Values from experiment

composition	value (measured) [% per 10% of Ir replaced]
IrO2 (P42/mnm, film): Approximate decrease of the rutile cell volume for every 10% of Ir replaced by Co, nearly linear up to about 60% Co (positive means contraction)	1.3